Values from experiment

composition, source, unit cell
"Gd2Ti2O7 (R-3m, powder, pyrochlore, rhombohedrally distorted, hexagonal setting, 0.03 K)", measured, "a = 7.194 Å, c = 17.624 Å"
Li6PO5Br (F-43m), measured, a = 8.297 Å